Take the energy gap of AgScO2 to be approximately 3.8 eV.

How wide is the energy gap in K2Ag2Sn2S6? It's 2.43 eV.

For Cu0.8Ag0.2In5S8, Eg = 1.34 eV.

Ag3AuSe2 has a 0.9 eV energy gap.

AgGaTe2 is a semiconductor. Its energy gap is about 1.32 eV.

Another example is CsZnAgS2, with an energy gap of 2.12 eV.

AgF2 is known to have an energy gap of approximately 2.2 eV.

The energy gap in AgGaO2 (β) amounts to around 2.18 eV.

The energy gap of AgY is 0 eV, as it is metallic.

The energy gap in AgSbO3 (ilmenite) amounts to about 2.4 eV.